Values from experiment

[experimental] Mn2AlB2 (Cmmm, orthorhombic Fe2AlB2-type MAB phase): unit cell = a = 2.918 Å, b = 11.038 Å, c = 2.893 Å